Band gap
- Y2O3: 5.6 eV
- YPdBi: 0.1 eV
- MgY6Si2S14: 2.26 eV
- Y2Ta2O5N2: 2.2 eV
- Y3Si5N9O: 4.0 eV
- Y2AlGe3: 0 eV